NbN is a metal (E_g = 0 eV). LiZnN is known to have a bandgap of 1.98 eV. How wide is the bandgap in Zr2.86N3.52O0.48? It's 1.75 eV. Mn0.47Zn0.53SiN2 possesses a bandgap of 3.8 eV. What is the bandgap of SrSi6N8? It is around 3.6 eV. Mn2As4H32S16N8 exhibits a bandgap of 2.31 eV.